Table 9. Band-gap energy of some solids
Material	Eg (eV)
SiSe2	2.4
AgAlP2Se6	2.42
Sb2Se3	1.2
In4SnSe4	1.6
Cu2GeS2.4Se0.6	1.57
CsCuPSe3	2.44